The band gap is 0 eV for UCu2Sn and 0 eV for MnU6.